For YbCuGe, the bandgap is zero. What is the bandgap of Li2GeTeO6? It is 4.65 eV. Eu2MnGe2S6O is known to have a bandgap of 2.34 eV. The conduction band of Li2CdGeSe4 lies about 2.5 eV above its valence band.